For BiNi, the bandgap is zero. How wide is the bandgap in Bi2YO4Cl? It's 2.5 eV. E_g(Bi2BrIO2) = 1.86 eV. The bandgap is 2.55 eV in PbBiO2Cl, against 2.28 eV in CsBiGeS4. Li3Bi is known to have a bandgap of about 0.7 eV. NaBiMo1.5W0.5O8 has a bandgap of approximately 3.13 eV. DyBi has no bandgap: it is a metal. The bandgap is 2.85 eV in Bi2O2(BO2(OH)), against 1.3 eV in BiRhO3.